CsZnDyTe₃ possesses a forbidden gap of about 2.12 eV. The forbidden gap in CsHgBr₃ amounts to around 3.0 eV. CsEuCl₃ (E_g = 2.91 eV) is a semiconductor. The valence and conduction bands of CsSnI₂Br are separated by about 1.4 eV. Take the forbidden gap of Cs₂AgTlBr₆ to be around 0.95 eV. CsZnLaTe₃ is known to have a forbidden gap of 2.12 eV.